## Ni (Fm-3m): Approximate fall of the ferromagnetic Curie temperature of fcc Ni per at.% of In substituted, over 0 to 7.5 at.% In (positive means the Curie temperature decreases)
Experimental results
value: 26.7 K per at.% In